With a band gap of around 1.97 eV, HgEuGeSe4 is a semiconductor. Going from Cu7GeSe5I to GeS2, the band gap rises from 1.37 eV to 3.4 eV. GeP exhibits a band gap of 0.9 eV. Y5Ge3 is a metal, with no band gap. For LaCoGe3, the band gap is zero. GePt has a band gap of 0 eV. It is a metal. What is the band gap of Mg2GeSe4? It is approximately 2.02 eV. Cd4GeSe6's band gap is about 1.77 eV. Ge10Lu5Rh4 has a band gap of 0 eV. It is a metal.